Ga0.6In0.4As
Band gap: 0.9 eV

LiInS₂
Band gap: 3.57 eV

TmIn₃
Band gap: 0 eV

Ga0.90In0.10Se
Band gap: 1.92 eV

Ga1.04In0.96P2
Band gap: 1.9 eV

Zn₃In₂S₆
Band gap: 2.81 eV